How wide is the band gap in CsTi0.5W1.5O6? It's 3.5 eV.

Ba2NiWO6 is characterized by a band gap of around 3.2 eV.

MoWC2 has a band gap of 0 eV. It is a metal.

WB2 is metallic, so its band gap is 0 eV.